How wide is the band gap in Ti0.95Zr0.05O2? It's 2.81 eV.

Dizirconium silicide (Zr₂Si) has a band gap of 0 eV. It is a metal.

For Ba2Hf0.96Zr1.04S6, the band gap is approximately 1.92 eV.

It takes around 3.65 eV to lift an electron across the band gap of zirconium titanate.